PrLuSe3
Gap: 1.56 eV

Lu0.5Pr0.5VO4
Gap: 3.21 eV